Table 8. Energy gap of some solids
Material	E_g (eV)
sodium nitrite (NaNO2)	3.14
gadolinium niobate	4.93